LiBa2GaS4 ($E_g$ = 3.54 eV) is a wide-gap material. The band gap of LaS0.513Se0.487F (2.35 eV) is narrower than that of CsGaSnS4 (3.02 eV). Rb2InP2S7's band gap is around 3.23 eV. The band gap in CuGaS1.5Se0.5 amounts to approximately 2.29 eV. Ytterbium monosulfide (YbS) has a 1.0 eV band gap. Tl2GeS3 is a semiconductor with a band gap of 2.3 eV. K4GeP4S12 is a semiconductor. Its band gap is about 3.0 eV. ZnPS3 is a wide-gap material whose band gap is 3.4 eV. For Rb2Gd4Cu4S9, $E_g$ = 1.94 eV.